Reported measurements

In the laboratory, LaBi (Fm-3m, rock salt) shows a unit cell of a = 6.58 Å.

In the laboratory, Cu3Mo2H12C4N2O10 (P-1, 150 K) shows a unit cell of 9.09 Å³ per atom.